Experimental results

## Sb2Se3 (Pnma, film, orthorhombic, UV/Vis/NIR reflection spectroscopy)
Measured results
smallest direct gap: 1.2 eV

## GeS (Pnma, nanostructure, diffuse reflectance)
Measured results
smallest direct gap: 1.6 eV

## Si (Cmcm, powder, optical absorption edge)
Measured results
smallest direct gap: 1.4 eV

## FeSi2 (Cmce, beta-FeSi2, photoconductivity, 80 K)
Measured results
smallest direct gap: 0.9 eV